For AgGaGe2Se6, the band gap is 2.15 eV.

Cu0.75Ag0.2InTe2 exhibits a band gap of 0.93 eV.

With a band gap of about 1.68 eV, AgCrO2 is a semiconductor.

AgBr is known to have a band gap of 2.6 eV.